Another example is CdLa₂S₄, with a band gap of around 2.6 eV. For LaMgNi₄, the band gap is zero. Eg(krypton (Kr)) = 11.61 eV. KLaGeS₄'s band gap is 3.4 eV. Eg(potassium iodide) = 6.2 eV. K0.8Fe1.6Se2 exhibits a band gap of 0.5 eV. K(NiS)₂ is a metallic conductor, and has no band gap. The accepted value for the band gap of KSc(SeO₃)₂ is approximately 5.4 eV. The conduction band of KPAuSe₃ lies about 1.93 eV above its valence band. The accepted value for the band gap of potassium tetratitanate (K₂Ti₄O₉) is around 3.54 eV.